Y0.667Cu3Ti4O12 is a semiconductor. Its bandgap is 1.8 eV. For LaS3Y, the bandgap is 2.0 eV. The bandgap in Y6Si2.5S14 amounts to 2.4 eV. For YPd2Si2, the bandgap is zero. Pt2Y is a metallic conductor, and has no bandgap. For YGe, the bandgap is zero.